Measured properties

[experimental] TlCu4Se3 (P4/mmm, powder, 300 K): unit cell = a = 3.98 Å